Researchers measured Ga0.5As0.5 (F-43m, 298 K) and found that its heat capacity is 23.43 J/(mol K). When RbBr (Fm-3m, 298.15 K) is measured, the heat capacity is 52.8 J/(mol K). When In0.5Sb0.5 (F-43m, 298 K) is measured, the heat capacity is 24.7 J/(mol K). Researchers measured Tb2Ge2O7 (P41212, polycrystal, 298 K) and found that its heat capacity is 227.1 J/(mol K). Researchers measured RbClO3 (R3m, 298.15 K) and found that its heat capacity is 103.2 J/(mol K). Researchers measured MoB (I41/amd, polycrystal, 298.16 K) and found that its heat capacity is 39.4 J/(mol K). Researchers measured ZrSe3 (P21/m, ceramic, monoclinic quasi-1D ZrSe3, 300 K) and found that its heat capacity is 102 J/(mol K). Researchers measured Ce2O3 (P-3m1, 298.15 K) and found that its heat capacity is 114.6 J/(mol K). When Mo (Im-3m, 298.15 K) is measured, the heat capacity is 24.1 J/(mol K). Researchers measured Sr2CoMoO6 (I4/m, 298.15 K) and found that its heat capacity is 212.7 J/(mol K). Researchers measured ThS (Fm-3m, 298.15 K) and found that its heat capacity is 47.72 J/(mol K). Researchers measured Ti (P63/mmc, 298.15 K) and found that its heat capacity is 25 J/(mol K). When Ga2O3 (Fd-3m, 300 K) is measured, the heat capacity is 89.95 J/(mol K). When AlBr3 (P21/c, 298.15 K) is measured, the heat capacity is 100.6 J/(mol K). Researchers measured Pt (Fm-3m, 298.15 K) and found that its heat capacity is 25.9 J/(mol K). Researchers measured EuIn2As2 (P63/mmc, 295 K) and found that its heat capacity is 122.8 J/(mol K). When CaO (Fm-3m, 300 K) is measured, the heat capacity is 42.2 J/(mol K). When FeTiO3 (R-3, 298.15 K) is measured, the heat capacity is 99.2 J/(mol K). When RbAsF6 (R-3, 298.15 K) is measured, the heat capacity is 173.8 J/(mol K). Researchers measured Mo (Im-3m, 295 K) and found that its heat capacity is 23.8 J/(mol K). Researchers measured Cu2ZnSnS4 (I-4, polycrystal, 295 K) and found that its heat capacity is 190 J/(mol K). When Er2Ge2O7 (P41212, polycrystal, 298 K) is measured, the heat capacity is 221.2 J/(mol K). Researchers measured Li2SiO3 (Cmc21, 298.15 K) and found that its heat capacity is 99.12 J/(mol K). When Ru (P63/mmc, 298.15 K) is measured, the heat capacity is 24.1 J/(mol K). When Dy2Hf2O7 (Fm-3m, 298 K) is measured, the heat capacity is 232 J/(mol K). Researchers measured CaNdGa3O7 (P-421m, 293 K) and found that its heat capacity is 230.5 J/(mol K). Researchers measured PbMoO4 (I41/a, 298.15 K) and found that its heat capacity is 119.7 J/(mol K). When Sm2Zr2O7 (Fd-3m, 298.15 K) is measured, the heat capacity is 236.2 J/(mol K). When SiO2 (Cc, powder, 294.9 K) is measured, the heat capacity is 44.43 J/(mol K). When Gd2O3 (Ia-3, 298.15 K) is measured, the heat capacity is 106 J/(mol K). When In2Se3 (R3m, 298.15 K) is measured, the heat capacity is 123.8 J/(mol K). Researchers measured KCo2As2 (I4/mmm, 274 K) and found that its heat capacity is 124 J/(mol K).